For dysprosium niobate, $E_g$ = 4.93 eV.

With a band gap of 1.32 eV, Dy₄O₄Se₃ is a semiconductor.

Dysprosium oxychloride possesses a band gap of 5.72 eV.

Lu0.5Dy0.5VO4 is characterized by a band gap of around 3.64 eV.

For dysprosium vanadate, $E_g$ = 3.72 eV.

Ba₂DySbO₆ is known to have a band gap of 4.52 eV.

It takes about 1.0 eV to lift an electron across the band gap of Cu₃AsS₃.

Copper(I) azide (CuN₃) is a wide-gap material whose band gap is approximately 4.17 eV.

Consider SrNdCuS₃, which has a band gap of about 1.94 eV.

With a band gap of around 1.38 eV, copper cadmium tin sulphide is a semiconductor.